Table 3. Bandgap of some solids
Material	Eg (eV)
Hf₃Ge₂	0
HfS0.4Se1.6	1.35
HfGe	0
CsHf0.5W1.5O6	3.5
HgI	2.37
BaHgSnS₄	2.77
Cd0.2995Hg0.7005Te	0.23
Hg₃TaF₆	0
Cd0.2945Hg0.7055Te	0.22
Hg₇InS₆Cl₅	2.54